RuSr2GdCu2O8 (P4/mbm, at the onset, with zero resistivity below 32 K, by electrical resistivity, on a polycrystal) by measurement -> superconducting temperature 45 K
KFe2As2 (I4/mmm, by thermal expansion, on a single crystal) by measurement -> superconducting temperature 3.4 K
ThB6 (Pm-3m) by measurement -> superconducting temperature 0.74 K
Ce2CoIn8 (P4/mmm) by measurement -> superconducting temperature 0.4 K
V (Im-3m, from the specific heat, on a sample with a resistivity ratio of 140) by measurement -> superconducting temperature 5.4 K
La2Ni2In (P4/mbm, on a single crystal) by measurement -> superconducting temperature 0.89 K
LaPtGe (I41md, by heat capacity, on a polycrystal) by measurement -> superconducting temperature 2.9 K
NiBi3 (Pnma, by magnetic susceptibility, on a single crystal) by measurement -> superconducting temperature 4 K
AlNb2 (P42/mnm) by measurement -> superconducting temperature 0.74 K
YC2 (I4/mmm, at the onset of a sharp transition, on a heat-treated sample) by measurement -> superconducting temperature 4 K
NbTe2 (C2/m, roughly) by measurement -> superconducting temperature 0.5 K
TmRh4B4 (Ccce) by measurement -> superconducting temperature 5.4 K